LiAsSe2 is known to have a bandgap of approximately 1.06 eV.

Li2PbSiS4 is a semiconductor whose bandgap is 2.51 eV.